| Crystal | Eg (eV) |
|---|---|
| Pr3WO6Cl3 | 3.34 |
| Bi12GeO20 | 3.25 |
| Rb2HC3N3O3 | 4.96 |
| Bi2Ga4O9 | 2.75 |